Reported measurements

compound, source, value [kA/m]
"Cr2GaC (P63/mmc, film, 100 K): Volume magnetisation (±10%) with 50% of Cr replaced by Mn, at 100 K in a 5 T in-plane field, after subtracting a linear background", experimental, 200
"Mn3Sn (P63/mmc, film, 20 nm, (0001) face, 300 K): Net uncompensated in-plane magnetisation (weak ferromagnetism of the triangular antiferromagnet) of a 20 nm (0001) film at room temperature; similar to the 34 kA/m of a 40 nm film of the same series. About ten times the bulk crystal's, which the authors put down to disorder and excess Sn", experimental, 37